compound, source, unit cell
"C22H18N2O2S4 (P21/c, 298 K)", measured, "a = 18.89 Å, b = 6.41 Å, c = 9.14 Å"
"C9H8Cl3NO2 (P-1, 298 K)", measured, 11.9 Å³ per atom
Tl3PS4 (Pnma), measured, "a = 8.73 Å, b = 10.85 Å, c = 8.96 Å, 26.5 Å³ per atom"
MnPt3 (Pm-3m), measured, "a = 3.9 Å, 14.8 Å³ per atom"
Ba3NaSi23 (Pm-3n), measured, "a = 10.28 Å, 20.1 Å³ per atom"
SiO2 (P41212), measured, "a = 4.97 Å, c = 6.93 Å, 14.3 Å³ per atom"
"LiVSe2 (Pm, powder, monoclinic zigzag chain structure, 100 K)", measured, "a = 6.24 Å, b = 3.56 Å, c = 6.34 Å"
NiSe2 (Pnnm), measured, "a = 4.89 Å, b = 5.96 Å, c = 3.67 Å"
Nb1.101Mn0.213Co1.686 (Fd-3m), measured, a = 6.83 Å
"TlV3O8 (P21/m, 110 K)", measured, b = 8.38 Å
Sn5B2Ir6 (P-62m), measured, "a = 6.59 Å, c = 5.59 Å, 16.2 Å³ per atom"
"SmMnSi2 (Cmcm, powder)", measured, "a = 4.04 Å, b = 17.41 Å, c = 4 Å"
"La3SiAgS7 (P63, 293 K)", measured, "a = 10.42 Å, c = 5.79 Å, 22.7 Å³ per atom"
LuSmV2O8 (I41/amd), measured, "a = 7.15 Å, c = 6.31 Å"
"AgI (P63mc, 295 K)", measured, "a = 4.6 Å, c = 7.52 Å"
Cs2HfI6 (Fm-3m), measured, a = 11.61 Å